It takes 0.28 eV to lift an electron across the band gap of ErPdSb. Bi0.6Sb1.4Te3 has a 0.18 eV band gap. CoSb3 is characterized by a band gap of 0.23 eV. The conduction band of PbSbO2I lies 2.48 eV above its valence band. For LaVSb3, the band gap is zero. For IrSb2, the band gap is 0.98 eV.